La(CoB)2
Gap: 0 eV

Zn2BHO4
Gap: 5.33 eV

Fe2B
Gap: 0 eV

Rh7B3
Gap: 0 eV

B6P
Gap: 3.3 eV

HfB2
Gap: 0 eV

MoC0.5B0.5
Gap: 0 eV

B4Ir4Tm
Gap: 0 eV

UB2C
Gap: 0 eV

VB2
Gap: 0 eV